Measurements on Sb (R-3m, rhombohedral beta-antimony) yield a highest zone-centre phonon of 150.1 cm⁻¹.
By experiment, one obtains for NiPS3 (C2/m, monoclinic layered) a highest zone-centre phonon of 588 cm⁻¹.